$E_g$(Ca5Al2Sb6) = 0.5 eV. Take the bandgap of Ge8Sb2Te11 to be about 0.58 eV. The accepted value for the bandgap of Pb7Sb8S19 is 1.4 eV. The valence and conduction bands of ZnPS3 are separated by 3.4 eV.